What is the band gap of FeGe2? It has none, as it is a metal.

Fe3C is a metal (E_g = 0 eV).

Ca2FeOsO6 (E_g = 1.2 eV) is a semiconductor.

The accepted value for the band gap of La4FeSb2S10 is 1.0 eV.